Consider CsPb2Cl0.93Br4.07, which has a band gap of 3.88 eV.

PbClF exhibits a band gap of about 5.2 eV.